The energy gap in Li2ZnSiS4 amounts to approximately 3.9 eV. The energy gap is 3.49 eV in NaBa4Ge3S10Cl, against 2.1 eV in Na3VS4. E_g(MnPS3) = 3.0 eV. The accepted value for the energy gap of Gd4GaSbS9 is approximately 2.41 eV. The energy gap is 1.22 eV in Pb0.8Sn0.2S, against 1.16 eV in CuInS1.2Se0.8. E_g(ZrSnS3) = 1.16 eV. CeSF is known to have an energy gap of around 2.08 eV. For Pb3Sb8S15, the energy gap is about 1.6 eV.